Take the band gap of RbPbCO₃F to be approximately 4.1 eV.

ZnMn₂O₄ (Eg = 1.7 eV) is a semiconductor.

With a band gap of around 1.34 eV, Ho₄O₄Se₃ is a semiconductor.

With a band gap of 3.55 eV, TaAgSe₂O₇ is a wide-gap material.

It takes 4.64 eV to lift an electron across the band gap of Ba₂In₂Si₃O₁₀S.

The accepted value for the band gap of RbSc(SeO₃)₂ is 4.9 eV.